Rh17S15 has a bandgap of 0 eV. It is a metal. It takes 2.6 eV to lift an electron across the bandgap of Tl2Ge2S5.